Hf2Ge is a metal (E_g = 0 eV). Take the band gap of hafnium nickel stannide to be 0.49 eV. Lanthanum hafnium oxynitride (LaHfO2N) is characterized by a band gap of around 3.35 eV. The valence and conduction bands of hafnium chloronitride are separated by approximately 3.5 eV.